HgGaInS₄
Band gap: 2.41 eV

BaHf0.45Zr0.55S3
Band gap: 1.88 eV

Cu₂CdGeS₄
Band gap: 2.05 eV

Y₂O₂S
Band gap: 4.7 eV